| Crystal | $E_g$ (eV) |
|---|---|
| Ba3Sc1.5In0.5O5Cu2S2 | 2.8 |
| Cu3Pt | 0 |
| CuSeO3 | 3.9 |
| CuGaS2 | 2.43 |
| Cu2HgSnSe4 | 0.17 |
| RbTb2CuSe4 | 1.62 |